Experimental results

CoGeO3 (C2/c, 3 K): Size of the ordered moment (spin plus a sizeable orbital part) per Co atom on the Co2 site in the zero-field antiferromagnetic state of monoclinic CoGeO3, k = (1,0,0), moments in the ac plane | measured | value 4.39 muB